{"formula": "LaCo2P2 (I4/mmm, from magnetisation isotherms, on a single crystal)", "source": "experimental", "Curie temperature [K]": 133}
{"formula": "CeIr2B2 (Fddd, of the Ce moments, by specific heat, on a polycrystal, for Ce)", "source": "experimental", "Curie temperature [K]": 5.1}
{"formula": "AlCo2Tb2 (Immm, by magnetisation measurements, on a polycrystal)", "source": "experimental", "Curie temperature [K]": 98}
{"formula": "USbTe (P4/nmm, by magnetisation and specific heat, on a single crystal)", "source": "experimental", "Curie temperature [K]": 125}
{"formula": "EuH2 (Pnma)", "source": "experimental", "Curie temperature [K]": 16}
{"formula": "Gd (P63/mmc)", "source": "experimental", "Curie temperature [K]": 293}
{"formula": "GdInRh (P-62m, with a change to antiferromagnetic order below 16 K, by magnetometry, on a polycrystal)", "source": "experimental", "Curie temperature [K]": 34}
{"formula": "GdPdAl (P-62m)", "source": "experimental", "Curie temperature [K]": 50}
{"formula": "TbMgCo4 (F-43m, from the magnetisation's steepest fall, on a polycrystal)", "source": "experimental", "Curie temperature [K]": 472}
{"formula": "Cu5SnU (P63/mmc)", "source": "experimental", "Curie temperature [K]": 53}
{"formula": "NdScSi (I4/mmm, roughly, by magnetisation measurements)", "source": "experimental", "Curie temperature [K]": 171}
{"formula": "LiNi0.5Mn1.5O4 (P4332, from Kouvel–Fisher plots of the magnetisation, on a nanocrystalline sample)", "source": "experimental", "Curie temperature [K]": 126}
{"formula": "GdFe3 (R-3m, by magnetometry, on a polycrystal)", "source": "experimental", "Curie temperature [K]": 721}
{"formula": "MnGaPt (P63/mmc, roughly, in a slightly Mn-rich sample, by magnetometry, on a powder)", "source": "experimental", "Curie temperature [K]": 236}
{"formula": "GePr2Rh3 (R-3m, from magnetic measurements, on a polycrystal)", "source": "experimental", "Curie temperature [K]": 8.5}
{"formula": "YCrO4 (I41/amd, by magnetic susceptibility)", "source": "experimental", "Curie temperature [K]": 9.2}